SiO2 (Cc): Density of SiO2 as high (beta) quartz (P6222, above 573 C), against 2.26-2.27 g/cm3 for monoclinic Cc low tridymite at room temperature in the same table; high quartz is about 12% denser, the two being at different temperatures | experimental | value 2.53 g/cm3